Experimental results

[experimental] ZnCr2O4 (Fd-3m, cubic spinel): highest zone-centre phonon = 692 cm⁻¹
[experimental] As1.088Sb0.912O3 (P21/c): highest zone-centre phonon = 817 cm⁻¹
[experimental] SmFeO3 (Pnma, powder, 80 K): highest zone-centre phonon = 640 cm⁻¹
[experimental] HfS2 (P-3m1): highest zone-centre phonon = 338 cm⁻¹
[experimental] CuAs2O4 (P42/mbc): highest zone-centre phonon = 810 cm⁻¹
[experimental] LiTi2O4 (Fd-3m, film, 294 K): highest zone-centre phonon = 625 cm⁻¹
[experimental] PdS2 (Pbca, film, 10 nm): highest zone-centre phonon = 482 cm⁻¹
[experimental] Sr2ZnWO6 (P21/c, powder): highest zone-centre phonon = 855 cm⁻¹
[experimental] Co3O4 (Fd-3m, normal cubic spinel): highest zone-centre phonon = 691 cm⁻¹
[experimental] SnSb2Te4 (R-3m): highest zone-centre phonon = 161 cm⁻¹
[experimental] Ba2CaTeO6 (Fm-3m, powder): highest zone-centre phonon = 748 cm⁻¹
[experimental] ZnNi(CN)4 (P42/mcm, powder): highest zone-centre phonon = 2210 cm⁻¹
[experimental] FeOOH (Pnma, powder, goethite (alpha-FeOOH)): highest zone-centre phonon = 3130 cm⁻¹
[experimental] S (Fddd, the highest of the modes with A_g symmetry, below 20 K, by vibrational spectroscopy): highest zone-centre phonon = 477 cm⁻¹
[experimental] Rb2MnF6 (Fm-3m, powder): highest zone-centre phonon = 630 cm⁻¹
[experimental] Cu2MnGeS4 (Pmn21): highest zone-centre phonon = 408 cm⁻¹